What is the band gap of URuAl? It has none, as it is a metal.

How wide is the band gap in UO2? It's 2.1 eV.

UCu5 is a metal (E_g = 0 eV).

The band gap of MnU6 is 0 eV, as it is metallic.

For UCu2Si2, the band gap is zero.

What is the band gap of UB2? It has none, as it is a metal.

URuGa is metallic, so its band gap is 0 eV.

UAlRh is a metallic conductor, and has no band gap.

For UMn2, the band gap is zero.

UPt4Ir is metallic, so its band gap is 0 eV.